Energy gap
- Nb3Ag: 0 eV
- AgTlSe2: 0.72 eV
- AgF2: 2.2 eV
- Cu0.55Ag0.4InTe2: 0.89 eV
- AgNb0.35Ta0.65O3: 3.0 eV
- Cs2BiAgCl6: 2.77 eV
- Ag5SbS4: 1.6 eV
- Cs2AgTlBr6: 0.95 eV
- CsZnAgS2: 2.12 eV
- AgLu(MoO4)2: 3.08 eV